As measured, BaMnPF (P4/nmm, 293 K) is found to have a unit cell of a = 4.179 Å, c = 9.504 Å, 20.75 Å³ per atom.